The bandgap of CuAlGaO₄ is 1.87 eV.

It takes 0.7 eV to lift an electron across the bandgap of Ba₈Al₂IrO₁₄.